Table 9. Gap of some solids
Material	Eg (eV)
KCu4S2Te	0
Cu3SbSe4	0.31
CuPS3	2.2
CuNb3O8	1.3
CuIn2Se3.5	1.22
CuAlBr2Cl2	4.39